Measured properties

| formula | value [unpaired electron per centre], measured |
|---|---|
| SiO2 (P3221, 295 K): Number of unpaired electrons (spin S = 1/2) on the E'4 centre, one hydrogen atom in an oxygen vacancy, in alpha-quartz | 1 |